For YZnAsO, the bandgap is about 1.9 eV. The bandgap of CsNdNb₂O₇ is 3.64 eV. BaAlBO₃F₂ (E_g = 7.52 eV) is an insulator. SrBiClO₂ exhibits a bandgap of around 3.5 eV. Sn₃O₄ has a 2.9 eV bandgap. It takes 3.79 eV to lift an electron across the bandgap of YbVO₄. For Pu₂TeO₂, the bandgap is 0.65 eV. Another example is BaTi(PO₄)₂, with a bandgap of around 3.8 eV. For Bi0.5Y0.5VO4, the bandgap is about 2.7 eV. With a bandgap of 3.8 eV, Rb₂LiVO₄ is a wide-gap material.